It takes 4.6 eV to lift an electron across the bandgap of La3TaO7. Cu6Ge6O18 has a bandgap of about 3.47 eV.